Gd2CCl2 is a narrow-gap material whose bandgap is 0.39 eV.

The bandgap of K2Pb3C3O9F2 is around 4.32 eV.

C22H22N2O2S2 is a semiconductor. Its bandgap is around 2.73 eV.

Nb2CS2 is a metal, with no bandgap.

What is the bandgap of ErNi2B2C? It has none, as it is a metal.

C22H14 (P-1) has a 1.78 eV bandgap.

C4H8N2O3 possesses a bandgap of 4.95 eV.

Lu2C3 is a metallic conductor, and has no bandgap.

The bandgap of C3H7NO2S is about 4.68 eV.

Nb2InC has a bandgap of 0 eV. It is a metal.